The conduction band of SiH0.8O0.1Cl0.1 lies approximately 2.53 eV above its valence band.

The gap in GaCuO2 (Pna21) amounts to 1.47 eV.